## CrSi2 (P6422)
Lab-measured results
unit cell: a = 4.428 Å, c = 6.368 Å, 12.02 Å³ per atom

## MnB (Pnma)
Lab-measured results
unit cell: a = 5.56 Å, b = 2.977 Å, c = 4.145 Å, 8.58 Å³ per atom

## BaCeO3 (R-3c)
Lab-measured results
unit cell: a = 6.262 Å, c = 15.3 Å, 17.32 Å³ per atom

## MgNi3C0.845B0.155 (Pm-3m, 295 K)
Lab-measured results
unit cell: a = 3.82 Å